## KBi2 (Fd-3m)
Experimental results
melting point: 838 K

## GaS (P63/mmc)
Experimental results
melting point: 1240 K

## C10H22 (P-1)
Experimental results
melting point: 244 K

## NaCSeN (Pnma, powder)
Experimental results
melting point: 546 K

## PdSb (P63/mmc)
Experimental results
melting point: 1080 K

## SrCdGeSe4 (Ama2)
Experimental results
melting point: 1160 K

## C20H14N2S6 (P21/c)
Experimental results
melting point: 559 K

## Ag3AsS3 (R3c)
Experimental results
melting point: 753 K

## MnP (Pnma, roughly)
Experimental results
melting point: 1410 K

## AgNO3 (R3m)
Experimental results
melting point: 483 K

## BiI3 (R-3)
Experimental results
melting point: 682 K

## CsF (Fm-3m)
Experimental results
melting point: 976 K

## Zn(GaO2)2 (Fd-3m)
Experimental results
melting point: 2170 K

## Zr7Cu10 (Cmce, polycrystal)
Experimental results
melting point: 1180 K

## In2Te3 (F-43m, polycrystal)
Experimental results
melting point: 938 K

## Ar (Fm-3m)
Experimental results
melting point: 84 K

## CdIn2S4 (Fd-3m)
Experimental results
melting point: 1400 K

## YBi (Fm-3m)
Experimental results
melting point: 2290 K

## EuCdGeS4 (Ama2)
Experimental results
melting point: 1270 K

## CsSnBr3 (Pm-3m)
Experimental results
melting point: 721 K

## PbO (Pbcm)
Experimental results
melting point: 1160 K

## Ce(AlPt)2 (P4/nmm, polycrystal)
Experimental results
melting point: 1370 K

## K0.30Cs0.70Cl (Fm-3m)
Experimental results
melting point: 883 K

## Y2SiO5 (C2/c)
Experimental results
melting point: 2200 K